Samarium niobate possesses a bandgap of 4.95 eV.

K3Sm(AsS4)2 is a semiconductor. Its bandgap is approximately 2.2 eV.

The bandgap of Sm4Se3O4 is 1.9 eV.

Sm2Ti2S2O5 (Eg = 2.0 eV) is a semiconductor.

The bandgap of samarium orthotantalate is 3.68 eV.

SmPt3Si is a metal, with no bandgap.